The band gap of GeRh is 0 eV, as it is metallic. Li₂In₂GeSe₆ (Eg = 2.3 eV) is a semiconductor. How wide is the band gap in Cu0.735Ga0.71Ge0.285S2? It's around 2.11 eV. Pb0.94Ge0.06Se is known to have a band gap of approximately 0.28 eV.